The bandgap in Zn0.07Cd0.93S amounts to about 2.5 eV. Consider Sc2S3, which has a bandgap of 2.8 eV.